Experimental results

Measurements on Cs2WO1.3Cl4.7 (Fm-3m, diffuse reflectance) yield an optical gap of 1.4 eV.

Measurements on GdAl3(BO3)4 (R32, UV transmission cut-off edge) yield an optical gap of 7.1 eV.

Measurements on Zn3N2 (Ia-3, optical transmission) yield an optical gap of 1.2 eV.

By experiment, one obtains for Pr4Se3O4 (Amm2, roughly, at an unstated temperature, by diffuse reflectance) an optical gap of 1.9 eV.

Measurements on Co(SbO3)2 (P42/mnm, powder, UV-visible spectroscopy) yield an optical gap of 1.8 eV.

Measurements on BaZrO3 (Pm-3m, assuming an indirect gap, at an unstated temperature, from a Tauc plot of transmission, on a single crystal) yield an optical gap of 4.8 eV.

Measurements on Cd0.8Ni0.2O (Fm-3m, film, optical transmittance) yield an optical gap of 2.6 eV.

By experiment, one obtains for SrCuSeF (P4/nmm, at an unstated temperature, by optical transmission, on a film) an optical gap of 2.8 eV.

Measurements on TbScO3 (Pnma, extrapolated as a direct edge, at an unstated temperature, by spectroscopic ellipsometry, on a film) yield an optical gap of 5.6 eV.

Measurements on Ti0.92Fe0.08O2 (P42/mnm, film, spectroscopic ellipsometry at room temperature) yield an optical gap of 3.4 eV.

By experiment, one obtains for P (Cmce, few layer, 3 layers, black phosphorus, 3 layers, photoluminescence, 300 K) an optical gap of 0.8 eV.

Measurements on Al0.37In0.63N (P63mc, wurtzite, optical absorption edge) yield an optical gap of 2.1 eV.